PuRh2 has no band gap: it is a metal. Another example is LuRhO3, with a band gap of around 2.2 eV.